TiAu (Pmma, polycrystal): Pressure slope dTN/dP of the antiferromagnetic Néel temperature above its maximum, from about 5 to 27 GPa of quasi-hydrostatic pressure (negative: TN falls on compression) by measurement -> value -0.48 K/GPa